Reported measurements

composition & method & unit cell \\
\hline
Cs2TiCu2Se4 (P42/mcm, 153 K) & experiment & c = 14.234 Å \\
C19H19NO (Pbca, 123 K) & experiment & a = 9.748 Å, b = 9.047 Å, c = 34.164 Å \\
Cr1.17Ga0.83O3 (R-3c, corundum (rhombohedral), hexagonal setting, 300 K) & experiment & a = 4.955 Å \\
VS2 (P-3m1, nanostructure) & experiment & c = 5.81 Å \\